Some typical values of the band gap are 3.3 eV for caesium telluride (Cs2Te), 1.9 eV for CsSn0.66Ge0.34Br3, 1.38 eV for Cs2TiI2Br4, 3.25 eV for CsBa2Nb3O10, 4.77 eV for CsH3(SeO3)2, 1.07 eV for Cs2ZnGe3Te8, 4.2 eV for caesium iodate, 0 eV for CsNi2Se2, 2.12 eV for Cs2ZnSn3Se8 and 1.71 eV for Cs2Sn2IBr5.